Another example is Ga2SeTe2, with a forbidden gap of 1.27 eV.

For (Al0.17Ga0.83)2O3, Eg = 4.98 eV.

Take the forbidden gap of CdGa2S2Se2 to be 2.67 eV.

With a forbidden gap of 3.49 eV, BiGaTeO6 is a wide-gap material.

What is the forbidden gap of gallium(II) telluride? It is about 1.66 eV.

Nb3Ga has no forbidden gap: it is a metal.

The accepted value for the forbidden gap of Y3GaO6 is around 5.49 eV.

Dy4GaSbS9 (Eg = 2.58 eV) is a semiconductor.

The forbidden gap of In0.82Ga0.18As is around 0.54 eV.

The accepted value for the forbidden gap of InGaZn9O12 is 3.02 eV.